Table 5. Energy gap of some solids
Material	E_g (eV)
Nb3O7F	3.39
Bi4Ti3O12	3.1
EuC4O4	2.64
La3SnGa5O14	4.6